{"formula": "H8C5O4 (P21/c, 90 K)", "source": "measured", "unit cell": "9.66 Å³ per atom"}
{"formula": "BaCuN (C2/c)", "source": "measured", "unit cell": "a = 14.462 Å, b = 5.57 Å, c = 9.478 Å"}
{"formula": "RhF4 (Fdd2, powder)", "source": "measured", "unit cell": "a = 9.71 Å"}
{"formula": "LaRhAsO (P4/nmm)", "source": "measured", "unit cell": "a = 4.123 Å"}
{"formula": "RuB2 (Pmmn, powder)", "source": "measured", "unit cell": "b = 4.645 Å"}
{"formula": "Ca(BeP)2 (P-3m1, powder)", "source": "measured", "unit cell": "a = 3.76 Å, c = 6.641 Å"}
{"formula": "RbAu (Pm-3m, 293 K)", "source": "measured", "unit cell": "a = 4.098 Å, 34.41 Å³ per atom"}
{"formula": "CaGa2Se4 (Fddd)", "source": "measured", "unit cell": "a = 12.66 Å, b = 21 Å, c = 21.06 Å, 25.00 Å³ per atom"}
{"formula": "SrYbCuS3 (Cmcm, powder)", "source": "measured", "unit cell": "a = 3.914 Å, b = 12.955 Å, c = 10.033 Å"}
{"formula": "K2Zn3Se4O12 (P21/c, 273 K)", "source": "measured", "unit cell": "16.41 Å³ per atom"}
{"formula": "Ho5Ni2Sb (I4/mcm)", "source": "measured", "unit cell": "a = 7.579 Å, c = 13.286 Å"}
{"formula": "MnCrF5 (C2/c)", "source": "measured", "unit cell": "a = 8.586 Å, b = 6.291 Å, c = 7.381 Å"}
{"formula": "Al2Mo3C (P4132, polycrystal)", "source": "measured", "unit cell": "a = 6.863 Å"}
{"formula": "Ag2PdO2 (Immm, powder)", "source": "measured", "unit cell": "b = 4.555 Å"}
{"formula": "Nb4B3C2 (Cmcm)", "source": "measured", "unit cell": "a = 3.229 Å, b = 37.544 Å, c = 3.133 Å, 10.55 Å³ per atom"}
{"formula": "K3CrO8 (I-42m, 173 K)", "source": "measured", "unit cell": "a = 6.694 Å, c = 7.574 Å, 14.14 Å³ per atom"}